Measured properties

By experiment, one obtains for Mn3IrSi (P213, polycrystal, calorimetric) a Debye temperature of 450 K.
By experiment, one obtains for CuSe2 (Pa-3, calorimetric) a Debye temperature of 250 K.
By experiment, one obtains for Nb0.62Mo0.38 (Im-3m, calorimetric) a Debye temperature of 325 K.
Measurements on Hg2Os2O7 (Fd-3m, from the low-temperature heat capacity, on an aggregate of small crystals) yield a Debye temperature of 270 K.
By experiment, one obtains for BaFe2Se2O (Pmmn, orthorhombic, beta-BaFe2S3 type, calorimetric) a Debye temperature of 224.5 K.
Measurements on Pt (Fm-3m) yield a Debye temperature of 240 K.
Measurements on ZrC0.94 (Fm-3m, elastic) yield a Debye temperature of 713.8 K.
By experiment, one obtains for LaFeGe3 (I4mm, polycrystal, calorimetric) a Debye temperature of 298 K.
By experiment, one obtains for NaCl (Fm-3m, from elastic constants at 4.2 K) a Debye temperature of 321 K.
By experiment, one obtains for Ti3SiC2 (P63/mmc, polycrystal, elastic) a Debye temperature of 804 K.